The bandgap is 1.2 eV for lithium manganese oxide (LiMn₂O₄), 0 eV for LiGa₂Ir, 9.4 eV for lithium chloride, 4.65 eV for lithium orthotantalate (Li₃TaO₄), 2.41 eV for Li₂PbGeS₄ and 6.1 eV for lithium iodide (LiI).